Table 8. Band gap of some solids
Material	E_g (eV)
Cs3ZnI5	4.33
Co0.6Zn0.4Fe2O4	1.32
ZnSnP2 (chalcopyrite)	1.66
K2Zn3S4	3.7